Values from experiment

## LuVO4 (I41/amd, powder, zircon, 300 K): B0'
Experimental results
value: 5.6 1

## NaCl (Fm-3m): Refractive index at 600 nm of CsCl-type (B2) NaCl at 24.8 GPa and room temperature, higher than the 1.662 of rocksalt NaCl coexisting at the same pressure
Experimental results
value: 1.715 1